Ir2Y3
Band gap: 0 eV

Y2Ir2O7
Band gap: 0.4 eV

YOF
Band gap: 7.2 eV

CFe2Si2Y2
Band gap: 0 eV

BiYWO6
Band gap: 2.71 eV

YRuB2
Band gap: 0 eV

CeYbS3
Band gap: 1.3 eV

Lu0.5Yb0.5VO4
Band gap: 3.66 eV

Yb2O3
Band gap: 4.9 eV

YbS
Band gap: 1.0 eV